CeSbSe₂O is a semiconductor with a band gap of 0.6 eV. Bi0.6Sb1.4Te3 possesses a band gap of 0.18 eV.